The bandgap of Cu3NbS3.4Se0.6 (2.44 eV) is narrower than that of LiGaGe₂Se₆ (2.64 eV).

Pb0.88Ge0.12Se (E_g = 0.28 eV) is a narrow-gap material.

The bandgap of Hg₃AsSe₄Br is approximately 2.1 eV.